Experimental results

Measurements on Al0.96Ga1.04N2 (P63mc) yield a unit cell of a = 3.154 Å, c = 5.093 Å. By experiment, one obtains for LaInAu (P-62m) a unit cell of a = 7.727 Å, c = 4.315 Å, 24.79 Å³ per atom. Measurements on C11H8BrN3O (P-1, 120 K) yield a unit cell of a = 5.84 Å, b = 7.332 Å, c = 13.336 Å. Measurements on Pr2Ni2Sn (Immm) yield a unit cell of b = 5.721 Å. By experiment, one obtains for Nb3Se10Br3 (P21/m, 293 K) a unit cell of 26.55 Å³ per atom. Measurements on Mg0.2Ni0.2Co0.2Cu0.2Zn0.2O (Fm-3m, ceramic, rock salt) yield a unit cell of a = 4.231 Å. Measurements on Pb(SeCN)2 (Pnma, powder, 298 K) yield a unit cell of a = 12.657 Å, b = 4.303 Å, c = 10.839 Å. Measurements on BaLa2O4 (Pnma, powder) yield a unit cell of a = 10.668 Å, b = 3.704 Å, c = 12.642 Å.